LaNiSi has a band gap of 0 eV. It is a metal.

The band gap of triiron silicide is 0 eV, as it is metallic.

Rhenium disilicide (ReSi2) has a band gap of approximately 0.13 eV.

LiLaSiS4 exhibits a band gap of 3.71 eV.

IrLaSi2 is a metal (Eg = 0 eV).

Silicon phosphide exhibits a band gap of about 1.71 eV.